For Ni₃Bi₂S₂, the band gap is zero. C₁₈H₄₂Bi₂I₉N₃ is known to have a band gap of 2.02 eV. Ca₃Pd₄Bi₈ is metallic, so its band gap is 0 eV. The band gap is 1.6 eV in Ba₂LaBiO₆, against 0.17 eV in Bi(SbTe₂)₃. The band gap of Bi₆Tl₃ is 0 eV, as it is metallic. Another example is Cs3Bi1.6Sb0.4Br9, with a band gap of 2.52 eV. CaBi₂ is a metal, with no band gap. What is the band gap of TlBiP₂Se₆? It is around 1.23 eV. For Sr3.00N0.97O0.050Bi1.060, E_g = 0.89 eV.